What is the bandgap of Na₈Si₄₆? It has none, as it is a metal.

Cu2.95SbSe4 is characterized by a bandgap of 0.29 eV.

BaCuSeF has a wider bandgap (3.0 eV) than Pb₂P₂Se₆ (1.88 eV).

For TlErP₂Se₆, E_g = 2.13 eV.

AuSe has a 0.6 eV bandgap.